It takes 2.1 eV to lift an electron across the band gap of CsSnBr2Cl.

The accepted value for the band gap of K2HgSnSe4 is around 2.01 eV.

How wide is the band gap in CsSnIBr2? It's 1.65 eV.

SnS1.6Se0.4 is a semiconductor. Its band gap is 1.9 eV.